What is the band gap of Ta3Be2? It has none, as it is a metal.

The band gap is 5.5 eV in BeS, against 2.8 eV in BeTe.

Consider BeAl2O4, which has a band gap of about 9.0 eV.

E_g(Cd0.99Be0.01Te) = 1.53 eV.

ZrBe13 is a metal, with no band gap.